| Compound | Band gap (eV) |
|---|---|
| La3Pt4 | 0 |
| Pt0.5Ni0.5 | 0 |